Table 4. Bandgap of some solids
Material	E_g (eV)
CsZr0.5W1.5O6	3.5
Cs3Bi1.2Sb0.8Br9	2.47
CsCdInTe3	1.78
Cs3Bi2Cl9	3.28
Cs3Sb2Cl9	3.0
Cs2Cd3Te4	2.45